| Crystal | Eg (eV) |
|---|---|
| CoNb₄Si | 0 |
| Nb₅SiB₂ | 0 |